TlInGe₂Se₆ is a semiconductor whose bandgap is approximately 2.38 eV.

Ga0.75In0.25Sb's bandgap is 0.5 eV.

What is the bandgap of U₂RhIn₈? It has none, as it is a metal.

In is a metallic conductor, and has no bandgap.

It takes 1.3 eV to lift an electron across the bandgap of CuIn₅S₈.

What is the bandgap of UNi₂In? It has none, as it is a metal.

Ti₂In₅ is a metal, with no bandgap.

Ir₆In₃₂S₂₁ has a bandgap of 1.48 eV.

How wide is the bandgap in CuIn₅Se₈? It's around 1.32 eV.

CsIn0.33W1.67O6 is a wide-gap material whose bandgap is about 3.5 eV.